What is the energy gap of Pd4Se? It has none, as it is a metal. With an energy gap of approximately 0.7 eV, CrSbSe3 is a semiconductor. Take the energy gap of Cu1.95Zn1.1Sn0.96Se4 to be around 1.01 eV. What is the energy gap of Cs2Ga2Se5? It is about 2.08 eV. The valence and conduction bands of AgIn5Se8 are separated by 1.1 eV. The valence and conduction bands of Pb0.91Ge0.09Se are separated by about 0.28 eV. RbHgSbSe3 has an energy gap of around 1.75 eV. TlGaSe2 has an energy gap of approximately 1.93 eV. Take the energy gap of K2ZnSe2 to be about 3.4 eV. Sr2SnSe3F2 has an energy gap of approximately 2.24 eV.